H9C4N2O3 (P21/c, 100 K) was studied experimentally, and its unit cell equals 8.67 Å³ per atom.
ZnSe (F-43m) was studied experimentally, and its unit cell equals a = 5.65 Å, 22.55 Å³ per atom.
ZnPbF6 (R-3) was studied experimentally, and its unit cell equals a = 5.21 Å, c = 14.15 Å, 13.86 Å³ per atom.
As measured, Dy2MoO6 (C2/c) is found to have a unit cell of 12.88 Å³ per atom.
Na2CdH4(SO5)2 (P21/c) was studied experimentally, and its unit cell equals a = 5.908 Å, b = 13.033 Å, c = 5.567 Å.
As measured, Ni0.3Zn0.7Fe2O4 (Fd-3m) is found to have a unit cell of a = 8.4 Å.
As measured, HgI2 (I41/amd) is found to have a unit cell of a = 8.776 Å, c = 24.732 Å, 39.68 Å³ per atom.
As measured, Ca3TaGa3Si2O14 (P321, 293 K) is found to have a unit cell of a = 8.108 Å, c = 4.985 Å, 12.34 Å³ per atom.
C11H9N3O (P-1, 297 K) was studied experimentally, and its unit cell equals 10.92 Å³ per atom.
As measured, Ag3Te2Au (I4132) is found to have a unit cell of a = 10.39 Å, 23.37 Å³ per atom.
EuPaO4 (Fm-3m) was studied experimentally, and its unit cell equals a = 5.412 Å.
Co2CrGa (Fm-3m) was studied experimentally, and its unit cell equals a = 5.805 Å.